Chlorate of potash (KClO3) is known to have a bandgap of 8.0 eV. What is the bandgap of Lu0.5Pr0.5VO4? It is 3.21 eV. RbZn2BO3Cl2 has a 6.26 eV bandgap. Take the bandgap of Na3C3N3O3 to be about 5.06 eV. Tetravanadium heptoxide is a narrow-gap material. Its bandgap is approximately 0.15 eV. How wide is the bandgap in NdCuO2? It's around 3.14 eV. VAl(TeO4)2 is a semiconductor. Its bandgap is about 2.9 eV. Trilead tetraoxide (Pb3O4) has a bandgap of about 2.14 eV. The accepted value for the bandgap of Ba3Ge2O4Te3 is 2.08 eV. Consider Lu0.5Sc0.5FeO3, which has a bandgap of 1.75 eV.